Nb5SiB2 has a band gap of 0 eV. It is a metal.

Consider CrSi2, which has a band gap of 0.35 eV.

ReSi1.75's band gap is 0.15 eV.

Ba3SiO is a semiconductor with a band gap of approximately 0.62 eV.

What is the band gap of LuCu2Si2? It has none, as it is a metal.

Cr3Si has a band gap of 0 eV. It is a metal.